What is the band gap of NaZrCuS3? It is 1.4 eV.

What is the band gap of Pb3Na? It has none, as it is a metal.

Na3CuSnSe4's band gap is approximately 2.07 eV.

Sodium molybdate's band gap is approximately 4.57 eV.